SbTeI is characterized by a bandgap of around 1.28 eV. Sr₂CaTeO₆ is a wide-gap material with a bandgap of about 3.75 eV. LiInTe₂'s bandgap is 1.5 eV. FeTe₂ is a semiconductor whose bandgap is 0.92 eV.